Some typical values of the bandgap are 2.49 eV for BaAu2S2 and 1.43 eV for Cu2GeS1.8Se1.2.